Measured properties

By experiment, one obtains for LuTiSi (P4/nmm, powder) a unit cell of c = 7.391 Å.

Measurements on LaCrSb3 (Pbcm, powder, 295 K) yield a unit cell of a = 13.284 Å, b = 6.212 Å, c = 6.119 Å.

By experiment, one obtains for ZnO (P63mc, ceramic, wurtzite, 300 K) a unit cell of c = 5.208 Å.

By experiment, one obtains for C5H9ON5I5Br (P-1, 293 K) a unit cell of 17.28 Å³ per atom.

Measurements on Cu10Zn2Sb4S13 (I-43m) yield a unit cell of a = 10.383 Å.

By experiment, one obtains for Cu0.2Ni2.8Sn (P63/mmc) a unit cell of a = 5.3 Å, c = 4.261 Å.

Measurements on Nd2SiO5 (P21/c) yield a unit cell of a = 9.229 Å, b = 7.285 Å, c = 6.874 Å.

By experiment, one obtains for C4H9O2NS (P-1, 175 K) a unit cell of 8.81 Å³ per atom.

By experiment, one obtains for KB5O8 (Pbca) a unit cell of a = 7.418 Å, b = 11.702 Å, c = 14.745 Å, 11.43 Å³ per atom.

Measurements on FeCoNiPd (Fm-3m) yield a unit cell of a = 3.681 Å.

Measurements on Na0.35K0.65AsSe2 (Cc, 293 K) yield a unit cell of a = 7.764 Å, b = 10.164 Å, c = 12.403 Å.

Measurements on Na8.5Al0.5Si1.5S8 (Cc, monoclinic Na9(AlS4)(SiS4) type) yield a unit cell of a = 17.567 Å, b = 13.541 Å, c = 14.254 Å.

By experiment, one obtains for RbLuO2 (R-3m) a unit cell of a = 3.4 Å, c = 19.15 Å.

By experiment, one obtains for Ce0.85Sm0.15O1.925 (Fm-3m, doped, cubic fluorite) a unit cell of a = 5.433 Å.

By experiment, one obtains for EuFe2As1.56P0.44 (I4/mmm, 300 K) a unit cell of a = 3.889 Å, c = 11.877 Å.

By experiment, one obtains for Er2Ti3Si4 (P41212) a unit cell of a = 6.964 Å, c = 12.776 Å, 17.21 Å³ per atom.

Measurements on NbC (Fm-3m, powder) yield a unit cell of a = 4.468 Å.

By experiment, one obtains for Hf3Te2 (I4/mmm) a unit cell of a = 3.684 Å, c = 17.901 Å.

Measurements on KTeAu (P63/mmc) yield a unit cell of a = 4.646 Å, c = 9.744 Å, 30.36 Å³ per atom.

Measurements on CaMgAsO4F (C2/c) yield a unit cell of 12.11 Å³ per atom.

Measurements on CoTeO4 (P21/c, dirutile-type monoclinic, 298 K) yield a unit cell of b = 4.668 Å.

By experiment, one obtains for N2H8PO3F (P21/c, 230 K) a unit cell of 8.91 Å³ per atom.

By experiment, one obtains for C7H9NS3 (P-1, 100 K) a unit cell of 10.94 Å³ per atom.

By experiment, one obtains for BaH2I2O7 (C2/c) a unit cell of 14.91 Å³ per atom.